[measured] C2O3F2 (P212121): unit cell = a = 6.527 Å, b = 7.027 Å, c = 16.191 Å, 13.26 Å³ per atom
[measured] Ca0.6Sr0.4Pd3P (Pnma, orthorhombic antiperovskite, Pnma setting, 295 K): unit cell = a = 9.002 Å, b = 6.173 Å, c = 6.511 Å